{"formula": "Os (P63/mmc, 300 K): Mode Grüneisen parameter -dln(omega)/dln(V) of the Raman-active E2g phonon under hydrostatic pressure at 300 K, from the initial pressure slope and a bulk modulus of 400 GPa (positive means it stiffens on compression)", "source": "experimental", "value [1]": 1.77}
{"formula": "CdGeAs2 (I-42d, 12 K): Spin quantum number S of an isolated, neutral Cr impurity substituting for Ge in CdGeAs2 (Cr4+, 3d2, with the lattice's tetragonal symmetry), from EPR near 12 K", "source": "experimental", "value [1]": 1}